## SmBrO (P4/nmm)
Measured results
unit cell: a = 3.945 Å, c = 7.904 Å, 20.50 Å³ per atom

## Eu2O3 (C2/m)
Measured results
unit cell: a = 14.12 Å, b = 3.6 Å, c = 8.82 Å

## KFe2As2 (I4/mmm, powder, 1.7 K)
Measured results
unit cell: a = 3.825 Å, c = 13.785 Å

## Na4Al3Si3ClO12 (P-43n, 301 K)
Measured results
unit cell: a = 8.887 Å, 15.26 Å³ per atom

## PbO (Pbcm)
Measured results
unit cell: a = 4.998 Å, b = 5.61 Å, c = 44.861 Å, 19.65 Å³ per atom

## Cd0.56Mn0.44Te (F-43m)
Measured results
unit cell: a = 6.427 Å

## ThFe2Ge2 (I4/mmm, powder)
Measured results
unit cell: a = 4.098 Å, c = 10.222 Å

## CdH12C3I4N2 (P21/c, 83 K)
Measured results
unit cell: 15.60 Å³ per atom

## LaNi0.9Ti0.1O3 (R-3c)
Measured results
unit cell: a = 5.468 Å, c = 13.215 Å

## Th2Fe17C0.3 (R-3m)
Measured results
unit cell: a = 8.602 Å, c = 12.485 Å

## H8C6BrNO (P21/c, 295 K)
Measured results
unit cell: 10.88 Å³ per atom

## MnC6IN4O (Pnma, 300 K)
Measured results
unit cell: a = 12.712 Å, b = 7.627 Å, c = 9.996 Å, 18.64 Å³ per atom

## Mn2Sb2O7 (Fd-3m, powder)
Measured results
unit cell: a = 10.107 Å

## CdTe (F-43m, zinc blende)
Measured results
unit cell: a = 6.482 Å

## CuBi0.96Pb0.04TeO (P4/nmm)
Measured results
unit cell: a = 4.047 Å, c = 9.562 Å

## NaNO3 (R-3c)
Measured results
unit cell: a = 5.075 Å, c = 17.07 Å, 12.69 Å³ per atom

## K4Mn3F12 (I41/amd)
Measured results
unit cell: a = 8.322 Å, c = 16.43 Å, 14.97 Å³ per atom

## MnAg4Sb2S6 (P21/c)
Measured results
unit cell: 21.18 Å³ per atom

## Nd2NiO4 (Cmce)
Measured results
unit cell: a = 5.388 Å, b = 12.135 Å, c = 5.588 Å, 13.05 Å³ per atom

## Fe3O4 (P2/m)
Measured results
unit cell: 10.55 Å³ per atom

## PbC2O3N8H2 (C2/c, 293 K)
Measured results
unit cell: 10.68 Å³ per atom

## KGaF4 (Pnma)
Measured results
unit cell: a = 12.211 Å, b = 7.496 Å, c = 7.635 Å, 14.56 Å³ per atom

## Tm2Si2O7 (C2/m, monoclinic C-type, C2/m setting, 300 K)
Measured results
unit cell: a = 6.828 Å, b = 8.911 Å, c = 4.707 Å

## ZnIn2S4 (R3m)
Measured results
unit cell: a = 3.85 Å, c = 37.06 Å, 22.65 Å³ per atom

## CePaO4 (Fm-3m)
Measured results
unit cell: a = 5.455 Å

## Cd2Te3O9 (P21/c)
Measured results
unit cell: 13.52 Å³ per atom

## BaTl3Au (I4/mmm)
Measured results
unit cell: a = 4.86 Å, c = 12.18 Å

## Pd0.9Ni0.1 (Fm-3m)
Measured results
unit cell: a = 3.87 Å

## NaMnF3 (Pnma)
Measured results
unit cell: a = 5.747 Å, b = 8.004 Å, c = 5.548 Å, 12.76 Å³ per atom

## SrAl2H2 (P-3m1)
Measured results
unit cell: a = 4.525 Å, c = 4.721 Å, 16.75 Å³ per atom

## V2CoH4O8 (Pnma, 293 K)
Measured results
unit cell: a = 5.565 Å, b = 10.687 Å, c = 11.85 Å, 11.75 Å³ per atom

## In2Ge6H16C4N4O15 (P-1, 296 K)
Measured results
unit cell: 10.82 Å³ per atom